The bandgap is 2.07 eV for Cs₃Bi₂I₆Cl₃, 3.04 eV for Cs₂PbI₂Cl₂, 1.99 eV for CsTaGeS₅, 2.08 eV for Cs₂Ga₂Se₅, 1.6 eV for Cs₂Au₂Br₆, 2.79 eV for CsPbBr0.6Cl2.4, 4.63 eV for Cs2SnCl5.77Br0.23, 3.84 eV for CsDyZnS₃, 3.4 eV for Cs2SnCl2.35Br3.65 and 3.8 eV for Cs₃Cu₂I₅.